Some typical values of the band gap are 5.96 eV for BN (hexagonal), 2.0 eV for triboron silicide, 6.56 eV for Ba₂B₅O₉Cl, 9.0 eV for diboron trioxide (B₂O₃), 0 eV for CeIr₃B₂, 0 eV for Sr₃B₆Rh₈, 0 eV for B₄Rh₄Tm, 0 eV for thulium nickel borocarbide, 2.09 eV for tetraboron carbide and 3.3 eV for boron subphosphide (B₆P).